Values from experiment

When AlCr2C (P63/mmc, along c, 298 to 1073 K) is measured, the linear thermal expansion coefficient is 12 10⁻⁶/K. Researchers measured Cd0.78Mg0.22 (P63/mmc, along c, 335 to 572 K) and found that its linear thermal expansion coefficient is 20.8 10⁻⁶/K. Researchers measured MnB2 (P6/mmm, powder, in the basal plane, 300 K) and found that its linear thermal expansion coefficient is 5.1 10⁻⁶/K. When Ti2AlN (P63/mmc, polycrystal, 298 to 1573 K) is measured, the linear thermal expansion coefficient is 8.8 10⁻⁶/K. When Cu2PHO5 (Pnnm, along c, 298 to 748 K) is measured, the linear thermal expansion coefficient is 9 10⁻⁶/K. When TcO2 (P21/c, powder, along b, 298 to 873 K) is measured, the linear thermal expansion coefficient is 5.2 10⁻⁶/K. When La4Ni3O9.78 (Fmmm, 348 to 1173 K) is measured, the linear thermal expansion coefficient is 13.2 10⁻⁶/K. When MgSO4(H2O) (C2/c, monoclinic kieserite type (alpha), 293 K) is measured, the linear thermal expansion coefficient is 11.4 10⁻⁶/K. Researchers measured PtSn4 (Aea2, 298 K) and found that its linear thermal expansion coefficient is 16.4 10⁻⁶/K. When Ag (Fm-3m, 293 K) is measured, the linear thermal expansion coefficient is 19.2 10⁻⁶/K. When Fe2N0.658C0.262 (P-31m, 295 to 573 K) is measured, the linear thermal expansion coefficient is 17.4 10⁻⁶/K. Researchers measured AlPO4 (P3121, in the basal plane, 298 K) and found that its linear thermal expansion coefficient is 15.9 10⁻⁶/K. Researchers measured ZnSe (F-43m, 300 K) and found that its linear thermal expansion coefficient is 7.8 10⁻⁶/K. When CoH2SO5 (C2/c, along b, 293 K) is measured, the linear thermal expansion coefficient is -26.8 10⁻⁶/K. When Ba2DyNbO6 (Fm-3m, polycrystal, 97% dense, 295 K) is measured, the linear thermal expansion coefficient is 7.806 10⁻⁶/K. When TiO2 (P42/mnm, 295 K) is measured, the linear thermal expansion coefficient is 7.9 10⁻⁶/K.